Experiment gives Mn3GaC (Pm-3m, powder, cubic antiperovskite, 291 K) a unit cell of a = 3.896 Å. Experiments find that H7C5SNO5 (P21/c, 100 K) has a unit cell of 10.17 Å³ per atom. Experiments find that Ta0.81CoSb (F-43m) has a unit cell of a = 5.891 Å. Experiments find that Mg(AlGe)2 (P-3m1, powder) has a unit cell of a = 4.117 Å, c = 6.787 Å. Experiment gives LiH4C6NO3 (C2/c, 130 K) a unit cell of 10.43 Å³ per atom. Experiment gives ZrNi (Cmcm) a unit cell of a = 3.268 Å, b = 9.937 Å, c = 4.101 Å, 16.65 Å³ per atom. Experiments find that Eu2Si (Pnma) has a unit cell of a = 7.821 Å, b = 5.047 Å, c = 9.385 Å, 30.87 Å³ per atom. Experiment gives Na6P2H2O9 (C2/c) a unit cell of 11.35 Å³ per atom. Experiments find that CoCrFeNi (Fm-3m, fcc solid solution) has a unit cell of a = 3.57 Å. Experiment gives NiFe1.4Al0.6O4 (Fd-3m) a unit cell of a = 8.254 Å. Experiment gives Li5ReN4 (Pmmn, powder, 293 K) a unit cell of a = 6.719 Å, b = 6.627 Å, c = 4.893 Å. Experiments find that Li2FeSiO4 (P21, powder, monoclinic P21, 300 K) has a unit cell of a = 8.21 Å, b = 5.01 Å, c = 8.22 Å. Experiments find that ZrCu4.05Ag0.95 (F-43m) has a unit cell of a = 6.96 Å. Experiment gives CaAg2 (Imma) a unit cell of a = 4.68 Å, b = 7.26 Å, c = 8.14 Å, 23.05 Å³ per atom. Experiments find that MnV (Pm-3m, powder) has a unit cell of a = 2.904 Å. Experiment gives Mo3Re2Si3 (I4/mcm, tetragonal D8m (W5Si3 type), 300 K) a unit cell of a = 9.545 Å, c = 4.911 Å.